Experiments find that Sr0.91Y0.06TiO3 (Pm-3m) has a unit cell of a = 3.902 Å.

Experiment gives Fe0.75Co0.25Sb2O4 (P42/mbc, 300 K) a unit cell of a = 8.573 Å, c = 5.917 Å.

Experiment gives V2Co(PO5)2 (P21/c) a unit cell of a = 6.31 Å, b = 7.273 Å, c = 7.432 Å.

Experiment gives C5H5S3 (P212121, 293 K) a unit cell of a = 9.142 Å, b = 11.05 Å, c = 13.784 Å, 13.39 Å³ per atom.

Experiments find that CsNiCl3 (P63/mmc, 100 K) has a unit cell of a = 7.119 Å, c = 5.909 Å, 25.93 Å³ per atom.

Experiments find that Al5BO9 (Cmc21) has a unit cell of a = 5.682 Å, b = 14.973 Å, c = 7.692 Å, 10.91 Å³ per atom.

Experiments find that HfSe3 (P21/m, powder, 295 K) has a unit cell of a = 5.379 Å.

Experiments find that CeRu4P12 (Im-3, polycrystal) has a unit cell of a = 8.042 Å.

Experiments find that CaFe3O5 (Cmcm) has a unit cell of a = 3.021 Å, b = 10.009 Å, c = 12.643 Å, 10.62 Å³ per atom.

Experiments find that GdTbDyHoErNi5 (Pnma, 295 K) has a unit cell of a = 7.044 Å, b = 4.168 Å, c = 5.447 Å.

Experiment gives Rb2NaMoF6 (Fm-3m, powder) a unit cell of a = 8.63 Å.

Experiments find that Be2Fe (P63/mmc, 300 K) has a unit cell of a = 4.219 Å, c = 6.856 Å.

Experiments find that NpSO (P4/nmm) has a unit cell of a = 3.825 Å, c = 6.654 Å, 16.23 Å³ per atom.

Experiments find that Na3MnPCO7 (P21/m, powder) has a unit cell of a = 8.99 Å, b = 6.74 Å, c = 5.16 Å.

Experiments find that ScCoSi (Pnma, powder) has a unit cell of b = 3.97 Å.

Experiment gives BaAlF5 (P21/c) a unit cell of 13.59 Å³ per atom.